Reported measurements

- MnNi2Sb (Fm-3m): saturation moment per atom (experimental) 0.925 μB
- GdCo4B (P6/mmm, 5 K): saturation moment per atom (experimental) 0.56 μB
- GdRh3B (Pm-3m, powder, cubic perovskite): saturation moment per atom (experimental) 1.384 μB
- ZnCr2Se4 (Fd-3m, spinel, 2 K): saturation moment per atom (experimental) 0.8571 μB